Laboratory data

composition & method & band gap [eV] \\
\hline
ZnSnAs2 (I-42d, polycrystal, thermal gap from Arrhenius slope of high-temperature conductivity) & experiment & 0.7 \\
Al0.2Ga1.8O3 (C2/m, polarised optical transmission at room temperature, along b) & experiment & 4.99 \\
InP (F-43m, nanostructure, zinc blende (with some twins and stacking faults), CW photoluminescence, 300 K) & experiment & 1.36 \\
Cd7Te5Se2 (F-43m, band-edge (exciton) photoluminescence peak, 295 K) & experiment & 1.39 \\
Ga2O3 (C2/m, monoclinic beta, UV-visible transmission) & experiment & 4.65 \\
Ge(SeO3)2 (P21/c, powder, optical diffuse reflectance) & experiment & 5.27 \\
Pb19As26S58 (P21, powder, diffuse reflectance absorption edge) & experiment & 1.59 \\
BaFe2S3 (Cmcm, Arrhenius fit of resistivity) & experiment & 0.16 \\
Sr3Ti2O7 (I4/mmm, powder, UV-visible diffuse reflectance) & experiment & 3.14 \\
Ga2O3 (C2/m, beta, monoclinic, optical transmission) & experiment & 4.71 \\
BaZrS3 (Pnma, powder, distorted perovskite, photoluminescence and diffuse reflectance) & experiment & 1.7 \\
KSnAsS5 (Pbam, powder, diffuse reflectance) & experiment & 2.11 \\
Bi3SbO7 (P-1, powder, UV-vis diffuse reflectance) & experiment & 2.71 \\
ThO2 (Fm-3m, fluorite (cubic), spectroscopic ellipsometry) & experiment & 5.4 \\
Hf0.98Co0.02S2 (P-3m1, doped, 1T, CdI2-type, optical absorption, 300 K) & experiment & 2.11 \\
AgIn5Se8 (P-42m, polycrystal, UV-vis absorption edge) & experiment & 1.1 \\